Measured properties

Gd3Ga2Al3O12 (Ia-3d, 295 K) by measurement -> unit cell a = 12.223 Å
Mo0.81Ta0.19 (Im-3m) by measurement -> unit cell a = 3.179 Å
SrPd5 (P6/mmm) by measurement -> unit cell a = 5.41 Å, c = 4.42 Å
WTe2 (Pmn21, monolayer, 1T' monolayer) by measurement -> unit cell b = 6.3 Å
NaInMo2O8 (P-1) by measurement -> unit cell 15.82 Å³ per atom
C7H7NO3 (P-1, 150 K) by measurement -> unit cell 9.92 Å³ per atom
CePO4 (P21/c) by measurement -> unit cell 12.48 Å³ per atom
IrO2 (P42/mnm, powder) by measurement -> unit cell a = 4.505 Å, c = 3.159 Å
CaMnBi2 (P4/nmm, powder, 295 K) by measurement -> unit cell a = 4.498 Å, c = 11.069 Å
(CH3NH3)2WCl6 (R-3m, 298 K) by measurement -> unit cell a = 7.112 Å
CdCuSe2O6 (P21/c, 293 K) by measurement -> unit cell 14.13 Å³ per atom
LaLiGe2 (Pnma, 200 K) by measurement -> unit cell a = 7.84 Å
Ga2Cu3Se6O18 (P21/c, 293 K) by measurement -> unit cell 13.08 Å³ per atom
Rb2MnCl4 (I4/mmm, powder) by measurement -> unit cell a = 5.049 Å, c = 16.172 Å
CsSbS2 (P21/c) by measurement -> unit cell a = 7.715 Å, c = 7.059 Å
NaInSe2 (R-3m) by measurement -> unit cell a = 3.972 Å, c = 20.89 Å, 23.79 Å³ per atom
LiC6N4 (P2/c, 50 K) by measurement -> unit cell 15.17 Å³ per atom
Mn3AgN (Pm-3m, 295 K) by measurement -> unit cell a = 4.019 Å
SnS2 (P-3m1, CdI2 (brucite) type, one-layer hexagonal, 300 K) by measurement -> unit cell a = 3.638 Å, c = 5.88 Å
Tb2CuTe2S2O14 (P-1, 298 K) by measurement -> unit cell 13.54 Å³ per atom
MnB8H13C3O3 (Pnma) by measurement -> unit cell a = 19.26 Å, b = 11.549 Å, c = 5.506 Å, 10.94 Å³ per atom
MgB1.792C0.208 (P6/mmm) by measurement -> unit cell a = 3.052 Å, c = 3.521 Å
Sn (I41/amd, beta-Sn, body-centred tetragonal, 300 K) by measurement -> unit cell a = 5.832 Å, c = 3.182 Å
H6C6S5 (P21/c, 293 K) by measurement -> unit cell 13.61 Å³ per atom